The energy gap of Ru2Th is 0 eV, as it is metallic.

What is the energy gap of Rh7B3? It has none, as it is a metal.

RhSeCl is a semiconductor with an energy gap of 1.4 eV.

What is the energy gap of BiRh? It has none, as it is a metal.

LiRh is a metallic conductor, and has no energy gap.

RhZr2 is a metallic conductor, and has no energy gap.

For NpRh3, the energy gap is zero.

$E_g$(RhSe2) = 0.6 eV.

RhP2 is known to have an energy gap of approximately 1.0 eV.

CeRh2 is metallic, so its energy gap is 0 eV.